For Co3In2S2, the band gap is zero. Zr2Co is a metal (Eg = 0 eV).